Cu3AsS4
Band gap: 1.24 eV

AsSBr
Band gap: 2.5 eV

SiAs
Band gap: 1.45 eV

Zn3As2
Band gap: 0.93 eV

CdAs2
Band gap: 1.0 eV

CdGeAs2
Band gap: 0.53 eV